Experiments find that AlIr (Pm-3m) has a unit cell of a = 2.987 Å. Experiments find that LuFe2O4 (R-3m, ceramic, rhombohedral layered LuFe2O4, hexagonal setting) has a unit cell of a = 3.433 Å, c = 25.227 Å.